Cu2MnSnSe4 is a semiconductor. Its band gap is 0.88 eV.

The valence and conduction bands of Na2GeSe3 are separated by around 2.6 eV.

Cu1.95Zn1.1Sn0.96Se4 has a 1.01 eV band gap.

With a band gap of 2.42 eV, SrHgGeSe4 is a semiconductor.

For SeTh, the band gap is zero.

How wide is the band gap in AgInGeSe4? It's approximately 1.58 eV.

Going from TlSbSe2 to Gd2SeO2, the band gap rises from 0.82 eV to 3.6 eV.

For Cu2BaSnSeS3, E_g = 1.8 eV.

The band gap of CuSbPbS1.5Se1.5 is approximately 1.06 eV.